{"formula": "Mn3Ta2O8 (I41/a, powder, tetragonal anion-deficient fluorite-related)", "source": "experimental", "magnetic order": "antiferromagnetic"}
{"formula": "CuDySb2 (P4/nmm, in a sine-wave modulated pattern, at 1.5 K, by neutron diffraction, on a powder)", "source": "experimental", "magnetic order": "antiferromagnetic"}